Measured properties

formula	unit cell (measured)
K2PuCl6 (C2/m, powder)	b = 7.611 Å
NaGeAu3 (Pa-3)	a = 9.021 Å, 18.35 Å³ per atom
Cs4ThMo4O16 (P2/c, 293 K)	19.25 Å³ per atom
CrB (Cmcm, powder)	a = 2.972 Å, b = 7.865 Å, c = 2.93 Å
PbTe (Fm-3m, rocksalt, 150 K)	a = 6.442 Å
C4H4GaI3N2 (P-1, 123 K)	a = 7.149 Å, b = 9.399 Å, c = 9.517 Å
NiMoP (P-62m)	a = 5.861 Å, c = 3.704 Å, 12.24 Å³ per atom
USiO4 (I41/amd, powder, 295 K)	a = 6.994 Å, c = 6.263 Å